Eg(BiGdO₃) = 2.25 eV.

How wide is the band gap in Bi2Te1.6S1.4? It's 0.2 eV.

The band gap of Bi₂W₂O₉ is 3.0 eV.

Bi₂GaNbO₇ has a 2.75 eV band gap.